GaSe (P-6m2, epsilon (2H) layered polytype, 294 K): E'(LO), dlnv/dP | measured | value 1.19 1e-2/GPa